Values from experiment

Measurements on EuIrAl4Si2 (P4/mmm, at 4.2 K, by Mössbauer spectroscopy) yield a lanthanide valence of 2.
By experiment, one obtains for YbAlB4 (Cmmm, at 2 K, by x-ray emission spectroscopy, on a single crystal) a lanthanide valence of 2.8.